DyVO4 is a wide-gap material with a band gap of approximately 3.72 eV.

DyNi2B2C has no band gap: it is a metal.

The band gap in DyMn2O5 amounts to approximately 1.78 eV.

The accepted value for the band gap of DyOCl is approximately 5.72 eV.

DyBi is a metallic conductor, and has no band gap.

Dy4O4Se3 is a semiconductor whose band gap is 1.32 eV.

E_g(ZnDy2S4) = 3.1 eV.

Dy2Mo2O7 has a 0.17 eV band gap.

What is the band gap of Dy? It has none, as it is a metal.

Dy4GaSbS9 exhibits a band gap of approximately 2.58 eV.